Table 5. Band gap of some solids
Material	$E_g$ (eV)
calcium gadolinium aluminum oxide	4.5
CsCa2Nb3O10	3.65